For Y2Ta2O5N2, the energy gap is 2.2 eV.

Y2C2Br2 has no energy gap: it is a metal.

YGa2 is a metal ($E_g$ = 0 eV).

Take the energy gap of Ba3Y4O9 to be 5.59 eV.

Barium yttrium tantalate (Ba2YTaO6) ($E_g$ = 4.6 eV) is a wide-gap material.

Yttrium indate (YInO3) has a 3.8 eV energy gap.

Y3Pd has an energy gap of 0 eV. It is a metal.

Y4Ti(SeO)4's energy gap is 0.32 eV.

What is the energy gap of Ir2Y3? It has none, as it is a metal.

The valence and conduction bands of yttrium iridate are separated by 0.4 eV.